Experimental results

YbCuAl (P-62m) by measurement -> magnetic order none
CrCuSe2 (R3m, of the Cr moments, by neutron scattering, on a powder, at low temperature, for Cr) by measurement -> magnetic order antiferromagnetic